Bi₂Ir₂O₇
Band-gap energy: 0 eV

Ge₂Ir₂La
Band-gap energy: 0 eV